UO2 possesses a band gap of 2.1 eV.

KSc(SeO3)2 has a band gap of 5.4 eV.

The accepted value for the band gap of K0.5Bi0.5TiO3 is 3.01 eV.

KBe2BO3F2 is characterized by a band gap of about 8.43 eV.